Forbidden gap
- Ce3Al11: 0 eV
- CeSi2: 0 eV
- Ce2Te3: 1.2 eV
- CePt5: 0 eV
- CaCe2S4: 2.15 eV
- CePd2Ga: 0 eV